Experimental results

LiGaSi2O6 (C2/c) by measurement -> unit cell 10.21 Å³ per atom
Ni2P (P-62m) by measurement -> unit cell a = 5.862 Å, c = 3.372 Å, 11.15 Å³ per atom
Gd2AlCo2 (Immm) by measurement -> unit cell a = 4.102 Å, b = 5.504 Å, c = 8.536 Å, 19.27 Å³ per atom
BaFe2As1.38P0.62 (I4/mmm, 10 K) by measurement -> unit cell c = 12.756 Å
Ca3Al2Si3O12 (Ia-3d, 103 K) by measurement -> unit cell a = 11.84 Å, 10.37 Å³ per atom
Na4I2O (I4/mmm, powder) by measurement -> unit cell a = 4.677 Å, c = 16.02 Å
Na4Si23 (Pm-3n) by measurement -> unit cell a = 10.189 Å, 19.59 Å³ per atom
AlFeCo2 (Pm-3m) by measurement -> unit cell a = 2.863 Å
P4S9 (P21/c) by measurement -> unit cell 25.03 Å³ per atom
Ti0.757Mo0.131Zr0.048Ta0.052Si0.011 (Im-3m, beta (bcc solid solution), 300 K) by measurement -> unit cell a = 3.28 Å
CHN5O3 (Cc, 173 K) by measurement -> unit cell 11.22 Å³ per atom
K0.6Rb1.4PdC2 (P-3m1, 295 K) by measurement -> unit cell a = 5.303 Å, c = 5.28 Å
BaFe2O4 (Cmc21) by measurement -> unit cell a = 8.454 Å, b = 19.04 Å, c = 5.383 Å, 15.47 Å³ per atom
ZnCu2Ni (P4/mmm) by measurement -> unit cell a = 3.635 Å, c = 3.635 Å, 12.01 Å³ per atom
Ga2PdBr8 (C2/m) by measurement -> unit cell 33.46 Å³ per atom
C27H20OSe2 (P-1, 298 K) by measurement -> unit cell 11.08 Å³ per atom
Tb4Ga12Fe (Im-3m, 298 K) by measurement -> unit cell a = 8.561 Å, 18.45 Å³ per atom
Sm2Rh3Ga (R-3m, polycrystal) by measurement -> unit cell c = 11.889 Å
Bi2O3 (P21/c) by measurement -> unit cell 16.35 Å³ per atom
Sr3CdIrO6 (R-3c, powder) by measurement -> unit cell a = 9.657 Å
K2PAu (Cmcm) by measurement -> unit cell a = 9.787 Å, b = 7.395 Å, c = 6.168 Å
LaB2Ru3 (P6/mmm) by measurement -> unit cell a = 5.605 Å, c = 3.006 Å, 13.63 Å³ per atom
Li4NH (I41/a, powder, tetragonal low-temperature phase, 298 K) by measurement -> unit cell a = 4.886 Å, c = 9.918 Å
BaMn2V2O8 (I41/acd) by measurement -> unit cell a = 12.556 Å, c = 8.594 Å, 13.03 Å³ per atom